Ga0.938In0.062As0.059Sb0.941 ($E_g$ = 0.64 eV) is a semiconductor.

The band gap in HoNiSb amounts to around 0.15 eV.

LaVSb3 is a metallic conductor, and has no band gap.

Going from antimony selenide bromide to SbI3(S8)3, the band gap rises from 1.84 eV to 2.52 eV.

For Eu(CdSb)2, $E_g$ = 0.52 eV.

For PbSbO2Br, the band gap is 2.67 eV.

The conduction band of diantimony tetroxide lies 3.26 eV above its valence band.

How wide is the band gap in antimony(III) iodide? It's about 2.3 eV.

Diantimony triselenide (Sb2Se3)'s band gap is 1.2 eV.